Measured properties

When CePO4 (P21/c, polycrystal) is measured, the bulk modulus is 121 GPa.
When CuAlS2 (I-42d, 300 K) is measured, the bulk modulus is 99 GPa.
When FePO4 (P3121, powder) is measured, the bulk modulus is 24.2 GPa.
Researchers measured SmFeO3 (Pnma, powder, orthorhombic perovskite) and found that its bulk modulus is 183 GPa.